Table 2. Band gap of some solids
Material	Eg (eV)
LaRhIn5	0
EuIr4In2Ge4	0.26
InCuSnS4	1.52
BaIn2Se4	2.62